Ca2Al3Si4 is a metal ($E_g$ = 0 eV).

Another example is BaGa2SiSe6, with a gap of 2.88 eV.

Nb5Si3 is metallic, so its gap is 0 eV.

It takes 9.4 eV to lift an electron across the gap of Al2SiO5.

CeRu2Si2 is metallic, so its gap is 0 eV.

The gap of Ir4Sc5Si10 is 0 eV, as it is metallic.

Cu2.07Zn1.06Ge0.86Si0.10Se4's gap is about 1.36 eV.

SiP is characterized by a gap of 1.71 eV.

It takes about 1.4 eV to lift an electron across the gap of Cu2Sn0.5Si0.5S3.

SiSbTe3 has a 0.6 eV gap.